Laboratory data

[measured] MgI2 (P-3m1): Solubility limit of Cl in MgI2: lowest MgI2 mole fraction at which MgI2-MgCl2 is a single MgI2-rich solid solution at the eutectic temperature of about 784 K, so that up to about 15% of the I can be replaced by Cl: value = 0.85 mole fraction MgI2